| Crystal | Band gap (eV) |
|---|---|
| Zr₃Al₂ | 0 |
| Ba₃Zr₂S₇ | 1.28 |
| ZrGeTe₄ | 0.5 |
| ZrTe₃ | 0 |